Q: What Poisson's ratio has been measured for TiB2 (P6/mmm, 300 K)?
A: 0.111.